Cs2Tl2Cl6 is characterized by a band gap of 2.5 eV. Tl3Y is a metallic conductor, and has no band gap. What is the band gap of PtTl2? It has none, as it is a metal. With a band gap of about 0.7 eV, dithallium tritelluride is a semiconductor. Thallium (Tl) has a band gap of 0 eV. It is a metal. Tl2Hg3Te4's band gap is 0.9 eV. The conduction band of thallous sulfide lies 1.2 eV above its valence band. Another example is Tl6SI4, with a band gap of 2.04 eV. E_g(TlSbP2Se6) = 1.68 eV. The accepted value for the band gap of thallium(I) chloride is 3.2 eV.